| Compound | Band-gap energy (eV) |
|---|---|
| IrAsSb | 0.4 |
| ErPdSb | 0.28 |
| SbI3 | 2.3 |
| Na2KSb | 1.0 |
| IrSb2 | 0.98 |
| TaFeSb | 0.53 |